Band gap
- ytterbium(II) sulfide (YbS): 1.0 eV
- Yb2Ni12As7: 0 eV
- ytterbium hexaboride: 0.3 eV
- ytterbium monoselenide: 1.35 eV